| Material | Band gap (eV) |
|---|---|
| C10H8 | 5.0 |
| Mo3C2 | 0 |
| C (diamond) | 5.47 |
| ZnCN2 | 4.32 |
| YRu2B2C | 0 |
| C4H19Cs19Hg7N4Se19 | 2.1 |
| K2HC3N3O3 | 4.94 |
| AgH3C4IN | 2.92 |
| Hg(CNO)2 | 4.4 |
| Gd2CCl2 | 0.39 |